Measured properties

As measured, GaSe (P-6m2, few layer, 2 layers, two tetralayers, STS, 77 K) is found to have a band gap of 3.0 eV.
As measured, TaTl3S4 (I-43m, optical absorption edge) is found to have a band gap of 2.7 eV.